Table 8. Band gap of some solids
Material	E_g (eV)
In0.99Ga0.01As	0.41
gallium(III) arsenide (GaAs)	1.42
AsRh	0
iridium diarsenide (IrAs2)	1.0
thallium arsenic selenide (Tl3AsSe3)	1.3
Ca4Al2O6Fe2As2	0
AgAsS2	2.08
AsPd5	0
magnesium silicon arsenide (MgSiAs2)	1.83
ytterbium monoarsenide	0